Zr3Au
Band gap: 0 eV

Au2Pb
Band gap: 0 eV